It takes 0.5 eV to lift an electron across the gap of Pr3IrO7. Sr0.5Rb0.5BiO3 is a metal ($E_g$ = 0 eV). The accepted value for the gap of Sr3GeOSe4 is around 3.52 eV. $E_g$(WO2Cl2) = 2.8 eV.